Measured properties

[experimental] Li2Be2H4NF7 (Pnma): unit cell = a = 10.04 Å, b = 12.34 Å, c = 4.93 Å, 9.6 Å³ per atom
[experimental] H6C4S2N4O3 (P-1, 100 K): unit cell = 10.8 Å³ per atom
[experimental] Ca4As7Ir8 (P21/m): unit cell = 18.5 Å³ per atom
[experimental] YCo2Zn20 (Fd-3m, cubic CeCr2Al20-type): unit cell = a = 14.05 Å
[experimental] ZnH10C6N4Cl4 (P21/c, 100 K): unit cell = 13.1 Å³ per atom
[experimental] C8H10O3 (P-1, 293 K): unit cell = 9.6 Å³ per atom
[experimental] LiFeMo2O8 (P-1, 173 K): unit cell = 13.1 Å³ per atom
[experimental] Ba5LiNb4O15 (R-3m, 298 K): unit cell = a = 5.8 Å, c = 35.67 Å, 13.9 Å³ per atom
[experimental] GdGa1.23Si0.77 (I41/amd, 120 K): unit cell = a = 4.13 Å
[experimental] Ba3ZnSb2O9 (P63/mmc, 6-layer polytype, powder, 295 K): unit cell = a = 5.86 Å, c = 14.46 Å
[experimental] PbSO3 (P21/m): unit cell = a = 4.54 Å, b = 5.33 Å, c = 6.41 Å
[experimental] SmOBr (P4/nmm, powder): unit cell = c = 7.91 Å